SnI2 is known to have a band gap of approximately 2.4 eV. Cu2Sn3S7 exhibits a band gap of approximately 0.93 eV. The accepted value for the band gap of CsSnCl0.3Br2.7 is 1.87 eV. Consider Ba3Sn0.87Bi2.13Se8, which has a band gap of 0.79 eV.